Table 7. Band gap of some solids
Material	E_g (eV)
ZnTm2S4	3.6
ZnCd2Se3	1.99